Gap
- CsCdAuS2: 3.06 eV
- K2Au4CdS4: 2.79 eV
- Mn2Au: 0 eV
- Ag3AuSe2: 0.9 eV